Reported measurements

## Ca2Nb2O7 (Pna21, 293 K)
Experimental results
unit cell: a = 26.47 Å, b = 7.695 Å, c = 5.498 Å, 12.73 Å³ per atom

## Cd0.96Ni0.04S (P63mc, nanostructure)
Experimental results
unit cell: a = 4.116 Å, c = 6.713 Å

## CoCr2O4 (Fd-3m, ceramic, cubic spinel)
Experimental results
unit cell: a = 8.335 Å

## RuPt3 (Fm-3m)
Experimental results
unit cell: a = 3.898 Å